The forbidden gap is 1.27 eV for Cu2ZnSnS1.84Se2.16, 1.19 eV for Cu2ZnSnS0.92Se3.08, 1.5 eV for Zn₃P₂ and 4.0 eV for Zn₃WN₄.